Energy gap
- Au: 0 eV
- CaAu₅: 0 eV
- AuZn₃: 0 eV
- AuGa₂: 0 eV